CeCuAl3 is metallic, so its band gap is 0 eV. CeO2 exhibits a band gap of 3.2 eV. For CeCo3B2, the band gap is zero. CeRh2As2 is a metallic conductor, and has no band gap. Ce3Al is a metal, with no band gap. How wide is the band gap in Ce2Te3? It's 1.2 eV.